ZnSe (P63mc): Hexagonal lattice constant a of ZnSe in the wurtzite form, before any change to zinc blende (the value itself, not a difference) | measured | value 4.003 A